ThPt₂ has a band gap of 0 eV. It is a metal. Platinum is a metallic conductor, and has no band gap. Pt₃In₂ is a metal ($E_g$ = 0 eV). For praseodymium scandate (PrScO₃), the band gap is 4.74 eV. Praseodymium disilicide is a metal, with no band gap. $E_g$(praseodymium orthochromite (PrCrO₃)) = 3.2 eV.